Chromic iodide (CrI₃)'s band gap is about 1.2 eV. Another example is bismuth iron chromium oxide, with a band gap of 1.5 eV. For BaCr₂As₂, the band gap is zero. Chromium trichloride (CrCl₃) is characterized by a band gap of 3.0 eV. The band gap of CrPS₄ (C2) is 2.0 eV. CuCr₂Se₄ has no band gap: it is a metal. Heptachromium tricarbide (Cr₇C₃) is a metallic conductor, and has no band gap. For gadolinium chromite, the band gap is 3.21 eV. $E_g$(holmium orthochromite) = 3.29 eV. What is the band gap of CeCrB₄? It has none, as it is a metal.